For Li0.02Mg0.99Zr0.99N2, the band gap is about 2.0 eV. MgTi2O5 is a wide-gap material whose band gap is around 3.6 eV. What is the band gap of MgYb2S4? It is about 2.5 eV. CaMg2AlN3 is a wide-gap material with a band gap of around 3.54 eV. For Mg2Ge0.2Si0.8, the band gap is 0.79 eV. LaMg3 has a band gap of 0 eV. It is a metal.